Laboratory data

formula, source, elastic constant C22 [GPa]
"Sn2P2S6 (Pc, monoclinic ferroelectric, point group m, 293 K)", experimental, 29
Fe2SiO4 (Pnma), experimental, 239.2
In4Se3 (Pnnm), experimental, 66.5
"BiB3O6 (C2, alpha, monoclinic, 300 K)", experimental, 47